The energy gap in RbHgSbSe₃ amounts to 1.75 eV.

Rubidium antimonide (Rb₃Sb) is a semiconductor whose energy gap is 1.0 eV.

RbPb₂Cl₂Br₃ exhibits an energy gap of about 3.62 eV.

It takes about 3.26 eV to lift an electron across the energy gap of RbGaGeS₄.

Rb1.54Cu0.77Ti7.23O16 possesses an energy gap of around 2.35 eV.

RbZn₄As₃ has an energy gap of 0.58 eV.

RbWTaO₆ and RbH₃(SeO₃)₂ have energy gaps of 3.8 and 4.84 eV, respectively.

Take the energy gap of Rb₂Au₂Cd₂S₄ to be approximately 2.81 eV.

RbSb's energy gap is 0.88 eV.